For CuIn0.88Ga0.12Se2, the gap is 1.02 eV.

The accepted value for the gap of AgGaGe2Se6 is 2.15 eV.